Pb14As6S23 has a 1.38 eV gap. The accepted value for the gap of CaAs3 is approximately 0.17 eV.